Pr2O3 exhibits a band gap of approximately 3.8 eV.

The valence and conduction bands of Sr2TiO4 are separated by around 3.52 eV.

BaIn2O4's band gap is around 2.8 eV.

BaMoO4 has a band gap of approximately 4.43 eV.